Table 1. Bandgap of some solids
Material	E_g (eV)
BaCoSO	1.3
YGa₅Co	0
CeCo₁₂B₆	0
CoTa₂O₆	3.22
Co0.3333TiS2	0
LaCoGe₃	0